Another example is LaF₃, with a band gap of approximately 9.7 eV. LaGa₂ has no band gap: it is a metal. LaAg is a metal, with no band gap. La₄Bi₃ is a metal, with no band gap.